| Material | $E_g$ (eV) |
|---|---|
| Cs₅P₅Se₁₂ | 2.17 |
| CuIn₅Se₈ | 1.32 |
| SnSe0.8Te0.2 | 0.6 |
| ReSeS | 1.39 |